What is the band gap of MnCdTe₂? It is around 2.1 eV. What is the band gap of ZnCd₂Se₃? It is 1.99 eV. Cd0.9Be0.1Te has a 1.72 eV band gap. It takes around 2.42 eV to lift an electron across the band gap of CsAgCdS₂. Cadmium(II) selenide exhibits a band gap of about 1.74 eV. Cadmium(II) iodide is a wide-gap material whose band gap is 3.5 eV. With a band gap of 1.43 eV, Cd₅Te₄Se is a semiconductor. Cs₄Cd(BiCl₆)₂ is a wide-gap material. Its band gap is approximately 3.2 eV. The conduction band of Cd0.2595Hg0.7405Te lies 0.16 eV above its valence band. For Na₆CdS₄, Eg = 2.92 eV.